Table 6. Bandgap of some solids
Material	E_g (eV)
AgGa0.5In0.5Se2	1.4
Ag5IO6	1.4